Na₈Si₄₆ has no bandgap: it is a metal. How wide is the bandgap in NaCu₅S₃? It's 0.49 eV.